Some typical values of the band gap are 2.52 eV for SbI3(S8)3, 0 eV for Tl7Sb2, 0.16 eV for PbBi0.4Sb1.6Te4, 0.45 eV for cadmium monoantimonide, 2.78 eV for Ba2Sb2O2S3 and 0 eV for YbFe4Sb12.